Cu0.88Ga0.815Ge0.17S2
Band gap: 2.15 eV

Ga2SeTe2
Band gap: 1.27 eV